Band gap
- Mg2PN3: 5.0 eV
- LaMg3: 0 eV